Table 6. Band-gap energy of some solids
Material	Eg (eV)
Cu2.03Zn1.04Ge0.66Si0.31Se4	1.47
K₂Cu₂Sn₂Se₆	1.04
copper metaborate	4.0
LaCuGa₃	0
CuTeI	1.4
CuTe₂Cl	1.2
Dy₄O₄Se₃	1.32
ZnDy₂S₄	3.1
dysprosia	5.0
Dy₂O₂Bi	0